| Compound | Band-gap energy (eV) |
|---|---|
| BiOIO3 | 3.2 |
| antimony selenoiodide (SbSeI) | 1.7 |
| Cs2Sn2IBr5 | 1.71 |
| Mo6Te6I2 | 0 |